For Mo0.8Rh0.2, the bandgap is zero. In₂Mo₆Te₆ is a metal ($E_g$ = 0 eV). MoAl₂ has a bandgap of 0 eV. It is a metal. YMo₆S₈ has a bandgap of 0 eV. It is a metal. Bi₂Mo₃O₁₂ is characterized by a bandgap of around 2.88 eV. It takes about 4.25 eV to lift an electron across the bandgap of Pb₂MoO₅.